The accepted value for the bandgap of Na2W4O13 is 3.1 eV.

For Ca3WO6, Eg = 3.6 eV.